Table 6. Band-gap energy of some solids
Material	$E_g$ (eV)
Hg3AsS4Br	2.43
Rb2Hg3Sn2S8	2.4
Cs2Hg6S7	1.63
BaHg	0
Hg2GeSe4	1.17
In1.2Ga0.8HgSe4	1.79
Cs4HgSe4HO0.5	1.7
HgCl2	4.4
HgBr2	3.6
Ag2HgSnS4	1.38